The bandgap is 2.29 eV for Li2PdO3, 7.5 eV for Cs2LiYCl6, 3.2 eV for K3Li2Nb5O15, 3.87 eV for LiNb0.94Ta0.06O3, 3.98 eV for Li2HfTeO6, 8.0 eV for Li2O, 6.0 eV for Li2GeO3, 2.0 eV for LiEuAsS3, 4.4 eV for Li3AlN2 and 1.98 eV for LiZnN.